Some typical values of the band-gap energy are 3.25 eV for Bi12SiO20, 4.9 eV for BaYSi4N7, 0 eV for ScPdSi, 2.0 eV for SiSn2S4, 0 eV for Yb2AlSi2 and 0 eV for Fe3Sc2Si5.